- Fe3GeTe2 (P63/mmc, 2 K): Orbital moment per Fe atom (site average, parallel to the spin, the value itself and not a change) in Fe3-δGeTe2 with δ = 0.22 Fe vacancies per formula unit, at 2 K and 6 T: value (experimental) 0.16 muB per Fe
- Fe3GeTe2 (P63/mmc, 2 K): Spin moment per Fe atom (site average, the value itself and not a change) in Fe3-δGeTe2 with δ = 0.16 Fe vacancies per formula unit, at 2 K and 6 T: value (experimental) 1.26 muB per Fe